| Material | Bandgap (eV) |
|---|---|
| LaAlO3 | 5.6 |
| LaAl3Au | 0 |
| IrLaSi2 | 0 |
| La2Ti2O7 | 3.8 |